compound & method & value [K] \\
\hline
Mn3Sn (P63/mmc): Temperature of the ferromagnetic-like transition (net moment mainly along c) that Fe induces on cooling within the antiferromagnetic state, in Mn2.64Fe0.36Sn (12% of the Mn replaced by Fe) & experiment & 150 \\